Experimental results

| compound | value [1/GPa], experimental |
|---|---|
| Ti2InC (P63/mmc, powder, 295 K): Linear pressure coefficient of the relative cell volume V/V0 (negative: the cell shrinks under compression), from the fit V/V0 = 1 + beta*P + gamma*P^2 with gamma = +2.8e-5 per GPa^2, quasi-hydrostatic pressure up to 53 GPa | -0.0053 |
| FeSb2 (Pnnm, powder, along b): Linear compressibility of the b axis (Pnnm, b about 6.5 A) under quasi-hydrostatic pressure (not biaxial strain), -(1/b)(db/dP) from a linear fit over 0.7 to 8.1 GPa; positive means the axis shortens on compression | 0.00327 |
| CdCO3 (R-3c, powder, 295 K): Linear compressibility of the hexagonal a axis, -d(a/a0)/dP, between about 4 and 10 GPa at room temperature (positive means a shrinks under pressure) | 0.001 |
| BS (R-3m, powder, rhombohedral, gamma-GaS type, 300 K): d ln(omega)/dP at P=0, E(3) | 0.0064 |
| BS (R-3m, powder, rhombohedral, gamma-GaS type, 300 K): d ln(omega)/dP at P=0, A1(3) | 0.0136 |
| ReB2 (P63/mmc, powder, 298 K): Initial change of the axial ratio c/a per GPa of hydrostatic pressure (positive means c/a rises): linear term of a quadratic fit over 0 to 41.8 GPa at 25 degC, with c/a = 2.577 at zero pressure | 0.0013 |
| Ti3GeC2 (P63/mmc, powder, 295 K): Linear coefficient of the relative lattice constant a/a0 against quasi-hydrostatic pressure P, from the fit a/a0 = 1 - 0.0016 P + 9e-6 P^2 (P in GPa, 0 to 51 GPa, room temperature); negative means a shrinks | -0.0016 |
| RbOs2O6 (Fd-3m): volume compressibility, -(dV/V0)/dP | 0.00777 |
| MnNi2Sn (Fm-3m, 5 K): Relative change of the saturation magnetic moment of cubic Ni2MnSn per unit of hydrostatic pressure (not uniaxial stress), d(ln moment)/dp, at 5 K and 5 T for pressures up to 1 GPa; negative means that compression lowers the moment | -0.0025 |